Laboratory data

composition, source, smallest direct gap [eV]
"FeSi2 (Cmce, film, FTIR absorption edge, 295 K)", experimental, 0.9